$E_g$(CsTl0.9Cl3) = 2.5 eV.

K8Na3Tl13 is metallic, so its energy gap is 0 eV.

How wide is the energy gap in Tl2Te3? It's around 0.7 eV.

Consider Tl2Mn2O7, which has an energy gap of 1.6 eV.

Tl2HgGeSe4 has a 1.28 eV energy gap.

The energy gap in Tl4SiS4 amounts to around 2.2 eV.

Tl is a metal, with no energy gap.

Tl2SnTe5 is known to have an energy gap of around 0.25 eV.

How wide is the energy gap in Tl3AsSe3? It's around 1.3 eV.

What is the energy gap of TlSn2I5? It is 2.14 eV.